Table 6. Bandgap of some solids
Material	Eg (eV)
neodymium hafnate (Nd₂Hf₂O₇)	5.0
neodymium sesquiselenide	1.6
Nd₂SO₂	4.28
neodymium indate	4.13
neodymium gallium oxide	3.8
NdNiO₃	0.2
neodymium (Nd)	0
NdMo₆S₈	0
NdGa₂	0
neodymium stannate	3.5